Values from experiment

By experiment, one obtains for CuAu3 (Pm-3m, roughly) an order-disorder temperature of 500 K.
Measurements on CrPt3 (Pm-3m, roughly) yield an order-disorder temperature of 1370 K.